Measured properties

When ZnTe (F-43m, give or take 0.011, at room temperature, by photothermal and photoluminescence spectroscopy, on a melt-grown crystal) is measured, the exciton binding is 0.013 eV.